AgAsS2 is characterized by an energy gap of 2.08 eV.

NaLiZnS2 possesses an energy gap of around 3.41 eV.

Ag2CdGeS4 is a semiconductor with an energy gap of around 2.32 eV.

$E_g$(K2Zn3S4) = 3.7 eV.

Consider Na2SrSiS4, which has an energy gap of 3.87 eV.

The energy gap of VTa3S6 is 0 eV, as it is metallic.